Ba₂SnS₅
Band gap: 2.38 eV

BZO (BaZrO₃)
Band gap: 5.3 eV

Ba₃FeS₄Cl
Band gap: 1.65 eV

BaLa₂Ti₃O₁₀
Band gap: 3.33 eV